Consider CuBi2O4, which has a band gap of approximately 1.75 eV. YbFeO3 exhibits a band gap of around 2.1 eV. Ca3GeO (Eg = 0.8 eV) is a semiconductor. CaRuO3 has a band gap of 0 eV. It is a metal.